Ni2B
Band gap: 0 eV

CrB2
Band gap: 0 eV

AlBMo
Band gap: 0 eV

Al(FeB)2
Band gap: 0 eV

B6Th
Band gap: 0 eV

RuB2
Band gap: 0 eV